AgScO2 exhibits a forbidden gap of around 3.8 eV. It takes around 3.86 eV to lift an electron across the forbidden gap of disilver sulfate. La5Ti2AgS5O7 exhibits a forbidden gap of 2.2 eV. How wide is the forbidden gap in La5Ti2CuS5O7? It's approximately 1.9 eV.